ZrSSe is a semiconductor with a band gap of 1.46 eV.

It takes 5.5 eV to lift an electron across the band gap of BeS.

MnS₂ is characterized by a band gap of around 2.0 eV.

The valence and conduction bands of Zn₃(PS₄)₂ are separated by about 3.3 eV.